- SiC (F-43m, 3-layer polytype): Relative pressure coefficient of the refractive index, (1/n)(dn/dP), of 3C-SiC, least-squares fit up to 9 GPa; negative means the index falls under compression: value (measured) -8.3 10^-4 per GPa